The bandgap of Hg2Na is 0 eV, as it is metallic.

TlHgCl3 possesses a bandgap of approximately 2.74 eV.

Hg3Mg5 is a metal ($E_g$ = 0 eV).

HgBi2S4 is a semiconductor whose bandgap is around 1.41 eV.

HfN is metallic, so its bandgap is 0 eV.

PbHfO3 has a 3.4 eV bandgap.

The bandgap of HfB is 0 eV, as it is metallic.

HfS1.66Se0.34's bandgap is 1.73 eV.

HfNb has no bandgap: it is a metal.

HfRh has no bandgap: it is a metal.